{"formula": "TlF3 (Pnma)", "source": "measured", "unit cell": "a = 5.81 Å, b = 6.97 Å, c = 4.84 Å, 12.25 Å³ per atom"}
{"formula": "Ba2Fe6O11 (Pnnm)", "source": "measured", "unit cell": "a = 5.181 Å, b = 23.024 Å, c = 8.9 Å, 13.97 Å³ per atom"}
{"formula": "C10H7Br3N2O (P-1, 93 K)", "source": "measured", "unit cell": "12.64 Å³ per atom"}
{"formula": "Eu(FeAs)2 (I4/mmm, 295 K)", "source": "measured", "unit cell": "a = 3.916 Å, c = 12.104 Å"}